SrGd2Al2O7 (I4/mmm): Fraction of the 12-coordinated Sr sites (Wyckoff 2b) occupied by Gd (Gd-on-Sr antisites) in stoichiometric SrGd2Al2O7, balanced by 0.14 Sr on the 9-coordinated Gd site (4e); 0 would be full order and 2/3 a random distribution. A site occupancy, not a defect energy | lab-measured | value 0.28 Gd atoms per Sr (2b) site